Pd3B has an energy gap of 0 eV. It is a metal.

Palladium monotelluride (PdTe) is a metal ($E_g$ = 0 eV).